| Material | Eg (eV) |
|---|---|
| ScV0.4P0.6O4 | 3.61 |
| ScTlS2 | 1.51 |
| RhSc | 0 |
| PtSc | 0 |
| ScCu | 0 |
| EuScCuS3 | 1.63 |